Laboratory data

MnFe2O4 (Fd-3m, 298 K) by measurement -> formation enthalpy -1230 kJ/mol
CuN6 (Pnma) by measurement -> formation enthalpy 587 kJ/mol
PuO2 (Fm-3m, 298 K) by measurement -> formation enthalpy -1056 kJ/mol
Yb5Pb3 (P63/mcm, 298 K) by measurement -> formation enthalpy -462 kJ/mol